Ag8GeTe6
Band gap: 0.43 eV

Mn(BiTe2)2
Band gap: 0.17 eV

Bi2Te3
Band gap: 0.15 eV

Se0.5Te0.5
Band gap: 0.75 eV

SnSe0.8Te0.2
Band gap: 0.6 eV

Mg3Pb3TeP2O14
Band gap: 4.96 eV